Bandgap
- Au5Sn: 0 eV
- B2Ir3La: 0 eV
- Re3B: 0 eV
- CeNi2B2C: 0 eV
- ScB2: 0 eV
- Ca3B6Rh8: 0 eV